Experimental results

composition, source, unit cell
TiFe (Pm-3m), measured, a = 2.976 Å
HoSnAu (F-43m), measured, "a = 6.624 Å, 24.22 Å³ per atom"
"Ca3Fe2(SiO4)3 (Ia-3d, powder, 298 K)", measured, a = 12.048 Å
"C11H7 (P21, 150 K)", measured, 9.54 Å³ per atom
TlInTe2.04 (I4/mcm), measured, "a = 8.485 Å, c = 7.192 Å"
"Ce4CdIr (F-43m, powder)", measured, a = 14.048 Å
"C4H8N2O2S (P-1, 173 K)", measured, b = 7.105 Å
CeIr5 (P6/mmm), measured, "a = 5.282 Å, c = 4.328 Å, 17.43 Å³ per atom"
GdNi (Cmcm), measured, "a = 3.764 Å, b = 10.329 Å, c = 4.242 Å, 20.62 Å³ per atom"
"YbRh1.912Ni0.088Si2 (I4/mmm, doped, tetragonal)", measured, "a = 4.006 Å, c = 9.849 Å"
"LaCrSb3 (Pbcm, orthorhombic Pbcm)", measured, "a = 13.266 Å, b = 6.188 Å, c = 6.1 Å"
Ce3Al (P21/m), measured, 28.43 Å³ per atom